Table 3. Band gap of some solids
Material	E_g (eV)
Li0.1Zn0.9Ge1.1Ga0.9N3	3.1
calcium tantalum oxynitride (CaTaO2N)	2.4